Values from experiment

According to lab measurements, CrCdO4 (Cmcm) has a unit cell of a = 5.68 Å, b = 8.72 Å, c = 6.93 Å, 14.3 Å³ per atom.
According to lab measurements, C26H26Br2N2S3 (P-1, 298 K) has a unit cell of a = 8.8 Å, b = 13.21 Å, c = 13.29 Å.
In the laboratory, C9H11ClN2O (P-1, 293 K) shows a unit cell of 10.4 Å³ per atom.
According to lab measurements, Sc7Cl10 (C2/m) has a unit cell of a = 18.62 Å, b = 3.54 Å, c = 12.25 Å.
According to lab measurements, Mn2Cu3H24O12F12 (P-1) has a unit cell of 8.8 Å³ per atom.
According to lab measurements, CsTiAsO5 (Pna21) has a unit cell of a = 13.49 Å, b = 6.86 Å, c = 10.69 Å, 15.5 Å³ per atom.
In the laboratory, LiAuF4 (P2/c) shows a unit cell of 12.9 Å³ per atom.
In the laboratory, MnSiN2 (Pna21, powder, 293 K) shows a unit cell of a = 5.27 Å, b = 6.51 Å, c = 5.07 Å.
In the laboratory, CuSeO3 (Pnma, powder, 295 K) shows a unit cell of a = 5.97 Å, b = 7.32 Å, c = 5.28 Å.
According to lab measurements, CaAl2SiO6 (C2/c, 298 K) has a unit cell of b = 8.66 Å.
According to lab measurements, VPb2Se2ClO8 (P21, 293 K) has a unit cell of a = 8.33 Å, b = 5.32 Å, c = 10.71 Å.
According to lab measurements, HgCr2O4 (Fd-3m, powder) has a unit cell of a = 8.66 Å.